Consider Ag2Te, which has a band gap of 0.06 eV. PtTe is a metal, with no band gap. With a band gap of about 4.3 eV, Te2P2O9 is a wide-gap material. The band gap of ZnCd4Te5 is 1.64 eV. For VAl(TeO4)2, E_g = 2.9 eV. The band gap of TmTe (0.3 eV) is narrower than that of Bi1.1Sb0.9Te2S (0.36 eV). Cd4HgTe5 and K2TeI6 have band gaps of 1.05 and 1.38 eV, respectively. With a band gap of 1.47 eV, Tl2TeI6 is a semiconductor.